Going from Al0.4Ga0.6Sb to Ga1.8In0.2O3, the gap rises from 1.16 eV to 4.36 eV.

PuGa₃ is metallic, so its gap is 0 eV.

The accepted value for the gap of Cu0.65Ga0.615Ge0.375S2 is about 2.36 eV.

ZrNi₂Ga is a metal, with no gap.

What is the gap of Zn0.12Mn0.88Ga2Se4? It is around 2.65 eV.